Measured properties

formula	value (measured) [GPa/GPa (dimensionless)]
HgTe (F-43m): Hydrostatic pressure derivative dc44/dP of the shear elastic constant c44 of zincblende HgTe; negative means it softens under compression	-0.12